Laboratory data

formula, source, electron mass [m_e]
InGaSb2 (F-43m), measured, 0.025
"PbTe (Fm-3m, longitudinal, 4 K)", measured, 0.24
"SrTiO3 (Pm-3m, doped, cubic perovskite, heavy holes, 150 K)", measured, 7
"HgCr2Se4 (Fd-3m, 20 K)", measured, 0.15
"Bi2Se3 (R-3m, rhombohedral, along c)", measured, 0.3
"InN (P63mc, film, wurtzite, in the basal plane)", measured, 0.05